Bi2Te2.1Se0.9 is a narrow-gap material with a band gap of 0.33 eV. GePb4Se5 exhibits a band gap of around 0.35 eV. PbSeO3 has a band gap of 3.17 eV. Ba2ScSbO6 is a wide-gap material with a band gap of 4.2 eV.